With an energy gap of 2.86 eV, lithium indium diselenide (LiInSe2) is a semiconductor.

Cs2CdGe3Se8 is known to have an energy gap of 2.49 eV.

TlDyP2Se6 has an energy gap of approximately 2.03 eV.

The energy gap of BaHgSe2 (1.56 eV) is narrower than that of KPAuSe3 (1.93 eV).

Tl2GeSe3 is a semiconductor whose energy gap is around 1.7 eV.